Values from experiment

Experiments find that C8H36B6CrO2 (P21/c, 153 K) has a unit cell of 8.5 Å³ per atom.

Experiments find that AlFeCo2 (Pm-3m) has a unit cell of a = 2.86 Å.

Experiment gives NaGdO2 (I41/amd) a unit cell of a = 4.66 Å, c = 10.52 Å.

Experiments find that In0.53Ga0.47As (F-43m) has a unit cell of a = 5.87 Å.